How wide is the band gap in RbEr2AsS7? It's 2.42 eV.

RbPAuSe3 has a band gap of 1.95 eV.

For Rb1.54Cu0.77Ti7.23O16, the band gap is 2.35 eV.

The band gap in Rb7NbAs4 amounts to 1.8 eV.